Bandgap
- CeRu4As12: 0.1 eV
- Ru2Ge3 (high-temperature): 0.34 eV
- LuRu2: 0 eV
- LiAg3(RuO3)2: 0.1 eV